Measured properties

K3IrN6O12 (Fm-3m) by measurement -> unit cell a = 10.57 Å, 13.42 Å³ per atom
Na6ZnSn2 (C2/m, 293 K) by measurement -> unit cell a = 10.077 Å, b = 5.473 Å, c = 9.316 Å
BaYb2CoO5 (Pnma) by measurement -> unit cell a = 12.175 Å, b = 5.659 Å, c = 6.999 Å, 13.40 Å³ per atom
La(GePt)2 (P21/c) by measurement -> unit cell a = 9.953 Å, b = 4.439 Å, c = 8.879 Å
CeNi (Cmcm, 295 K) by measurement -> unit cell a = 3.77 Å, b = 10.46 Å, c = 4.37 Å
C6H4O2N2S (P21/c, 100 K) by measurement -> unit cell 11.74 Å³ per atom
EuB4Ir4 (P42/n) by measurement -> unit cell a = 7.622 Å, c = 3.977 Å, 12.84 Å³ per atom
Hg2SO4 (P2/c, 295 K) by measurement -> unit cell 16.59 Å³ per atom